composition	optical gap (measured) [eV]
C28H18N2O2 (P21/c, film, UV-vis absorption edge)	1.7
Sr2PbO4 (Pbam, roughly, at room temperature, by diffuse reflectance, on a powder)	1.8
Sn0.98V0.02O2 (P42/mnm, nanostructure)	2.6
AgRhO2 (R-3m, the onset of absorption, at an unstated temperature, by diffuse reflectance, on a powder in KBr)	1.7
BiI3 (R-3, the lowest bright exciton, at 50 K, by optical reflectance, on a single crystal)	2.1
YNbO4 (C2/c, at an unstated temperature, from Tauc plots of transmittance, on a single crystal)	4.4
Cu1.73Zn0.27O (Pn-3m, film, ellipsometry)	1.9
Sn0.98B0.02O2 (P42/mnm, film, transmittance)	3.8
InSe (R3m, few layer, 2 layers, gamma, layered, photoluminescence)	1.9
PbTe0.9965I0.0035 (Fm-3m, diffuse reflectance (DRIFTS), 295 K)	0.3
Bi2S3 (Pnma, at room temperature, by diffuse reflectance, on a powder)	1.3
Bi4O5I2 (P21, from a Tauc plot for an indirect gap, at an unstated temperature, by diffuse reflectance, on a powder of nanosheets)	2.4
V2O5 (Pmmn, film, orthorhombic alpha-V2O5, UV-VIS-NIR transmittance, 298 K)	2.1
BaS2 (C2/c, give or take 0.1, taken as an indirect gap, at room temperature, from a Tauc plot of transmittance, on a polycrystalline film)	2.7
Mo2Se3Te (P-6m2, 1 layer, photoluminescence peak)	1.4
MoS0.2Se1.8 (P63/mmc, 1 layer, photoluminescence peak)	1.6
Cs2TiBr2I4 (Fm-3m, indirect optical onset)	1.0
C8H22N2O20 (P-1)	4.0
LaSO (Cmce, the onset of absorption within the sulphur pairs, at an unstated temperature, by diffuse reflectance, on a powder)	2.6
Ga0.878In0.122As0.113Sb0.887 (F-43m, infrared transmission edge)	0.6
SrCrO4 (P21/c, taken as an indirect gap, at an unstated temperature, by optical absorption, on a single crystal)	2.5
Cs2TiBr6 (Fm-3m, diffuse reflectance)	1.8
La4Ti3O12 (R-3, at an unstated temperature, from a diffuse-reflectance Tauc plot, on a powder)	3.9
AgInO2 (R-3m, film, optical absorption)	4.2
C2H5NO2 (P31, UV-vis transmission)	4.9
Bi2Se3 (R-3m, onset of interband absorption in infrared transmittance, 295 K)	0.3
Cs2SnCl5.11Br0.89 (Fm-3m, diffuse reflectance)	4.4
Bi4Pb7Se13 (C2/m, at an unstated temperature, by diffuse reflectance)	0.2
Mg0.93Zn2.022Ga0.048O3 (P63mc, film, optical transmission)	3.9
C40H60N2O6 (P-1, film, optical absorption)	1.9
LiZnPS4 (I-4, at an unstated temperature)	3.4
H4Pb3C4Br4O4 (Pbcn, at an unstated temperature, from a Tauc plot of absorption)	3.7